{"formula": "BaRuO3 (P63/mmc, 6-layer polytype, powder, 300 K): Mean Ru/Fe-O bond length in the face-sharing octahedra (4f site, 83% Ru and 17% Fe) of 6H BaRuO3 with 35% of the Ru replaced by Fe, at 300 K", "source": "experimental", "value [A]": 2.025}
{"formula": "CoTe2 (Pnnm, powder): Lattice constant c (one-layer repeat) of CoTe2 in the octahedral 1T structure (CdI2 type, P-3m1), formed from the Pnnm marcasite phase by prolonged milling; absolute value, not a difference", "source": "experimental", "value [A]": 5.4197}
{"formula": "B2Mo (R-3m, 295 K): Lattice constant a (hexagonal axes) of beta-MoB2 at a pressure of 0.3 GPa, room temperature; the low-pressure reference of a compression run", "source": "experimental", "value [A]": 3.01}
{"formula": "CdO (Fm-3m, powder, 295 K): Magnitude of the quadratic bowing parameter of the nearest-neighbour Cd-O bond length in Cd1-xCaxO against Ca fraction x (0 to 0.9); the bond lengthens monotonically with x and lies below a linear variation", "source": "experimental", "value [A]": 0.026}
{"formula": "C2H8N2 (P21/c, 296 K): Lattice constant b of 1,2-diaminoethane phase III (a pressure-frozen P21/c polymorph, Z=2, distinct from the ambient-pressure form) under 0.2 GPa at 296 K", "source": "experimental", "value [A]": 5.212}
{"formula": "CuGeO3 (Pmma): Si-O bond length in the tetrahedron round Si on a Ge site, at 2% Si (the host's Ge-O bonds are 1.74 and 1.78 A)", "source": "experimental", "value [A]": 1.61}
{"formula": "MgSiN2 (Pna21, powder): Lattice constant a (hexagonal axes, three formula units per cell) that MgSiN2 takes after changing from Pna21 to the rhombohedral R-3m high-pressure form; the value of the R-3m form itself, not a difference", "source": "experimental", "value [A]": 2.8383}
{"formula": "In2Se3 (R3m, powder, 295 K): Lattice constant a (hexagonal axes) of R3m α-In2Se3 under 0.4 GPa of hydrostatic pressure at room temperature", "source": "experimental", "value [A]": 3.994}
{"formula": "K2PdCl4 (P4/mmm, 290 K): Pd-halogen bond length, averaged over the disordered Cl/Br site, with 58% of the Cl replaced by Br (2.313 A in pure K2PdCl4)", "source": "experimental", "value [A]": 2.4}
{"formula": "InN (P63mc, film): Mean In-N nearest-neighbour bond length with 22.2% of the In in InN replaced by Ga (uncertainty 0.02 A; 2.15 A in pure InN)", "source": "experimental", "value [A]": 2.14}
{"formula": "InN (P63mc, film): Ga-N nearest-neighbour bond length (uncertainty 0.02 A) in wurtzite InN with 39.9% of the In replaced by Ga; shorter than the In-N bond of 2.15 A measured in pure InN", "source": "experimental", "value [A]": 1.97}
{"formula": "VSe2 (P-3m1, powder, 295 K): Lattice constant a of 1T-VSe2 compressed to 12.2 GPa at room temperature, down from 3.350 A at 0.2 GPa", "source": "experimental", "value [A]": 3.2264}
{"formula": "CaIrO3 (Cmcm, powder): Lattice constant b (Cmcm, across the layers) under 9.72 GPa at room temperature, down from 9.8816 Å at zero pressure", "source": "experimental", "value [A]": 9.6587}
{"formula": "K2SnCl6 (P4/mnc, P21/n setting): Measured lattice constant a of the monoclinic phase (No. 14) in the P21/n setting, stable below 255 K; temperature of measurement not stated", "source": "experimental", "value [A]": 7.02}
{"formula": "Li (Fm-3m, 9-layer polytype, powder, 20 K): Lattice constant c (hexagonal axes, nine close-packed layers) of Li in the rhombohedral 9R structure (R-3m) at 20 K and ambient pressure", "source": "experimental", "value [A]": 22.765}
{"formula": "Nb3Sn (Pm-3n, polycrystal): Distance from a Ta dopant on the Nb site to its 4 Sn neighbours, in Nb3Sn with 2.37 at.% Ta and 25.2 at.% Sn (Nb-Sn in undoped Nb3Sn by the same method: 2.948 Å)", "source": "experimental", "value [A]": 2.96}
{"formula": "LaS (Fm-3m, powder): Cubic lattice constant of the CsCl-type (B2) cell that rock-salt LaS (a = 5.852 A at zero pressure) has transformed into when compressed to 33 GPa", "source": "experimental", "value [A]": 3.3068}
{"formula": "NiO (R-3m, powder): Cubic rock-salt lattice constant of undoped NiO nanoparticles, the reference for a series that contracts as Fe replaces 1 to 10% of the Ni", "source": "experimental", "value [A]": 4.1852}
{"formula": "K2PdCl4 (P4/mmm, 290 K): Pd-halogen bond length, averaged over the disordered Cl/Br site, with 18% of the Cl replaced by Br (2.313 A in pure K2PdCl4)", "source": "experimental", "value [A]": 2.347}
{"formula": "NaNbO3 (R3c, powder): Lattice constant c (hexagonal axes) of the ilmenite R-3 polymorph of NaNbO3 (absolute value, not a change)", "source": "experimental", "value [A]": 15.649}
{"formula": "Y2Si2O7 (C2/m, powder): Lattice constant a of Y2Si2O7 in the gamma form (P21/c, two formula units per cell) instead of the C2/m beta form; the absolute value in the P21/c cell, not a difference", "source": "experimental", "value [A]": 4.6882}
{"formula": "LiNbO3 (R3c): Distance by which Er, occupying the Li site (not the Nb site), is shifted from the ferroelectric Li position along the polar axis (magnitude only), at 4e19 Er per cm3 near the surface", "source": "experimental", "value [A]": 0.46}
{"formula": "MnRh (Pm-3m, film, 20 nm): Room-temperature out-of-plane lattice constant c of a 20 nm epitaxial MnRh(001) film strained in the (001) plane by MgO(001). It is 0.9% larger than the quoted bulk value of 3.045 Å, which implies in-plane compression; the in-plane strain is not reported", "source": "experimental", "value [A]": 3.073}
{"formula": "CaF2 (Fm-3m, nanostructure): Er-Ca second-shell distance around Er3+ on the Ca site in CaF2 with 0.5 mol% Er (12 Ca neighbours), close to the host's Ca-Ca distance", "source": "experimental", "value [A]": 3.91}